Table 9. Band gap of some solids
Material	Eg (eV)
Cu2ZnSn0.5Si0.5S4	1.7
Ru2UZn20	0
Li0.8Zn0.2Ge1.8Ga0.2N3	3.54
Ag0.25Zn0.75	0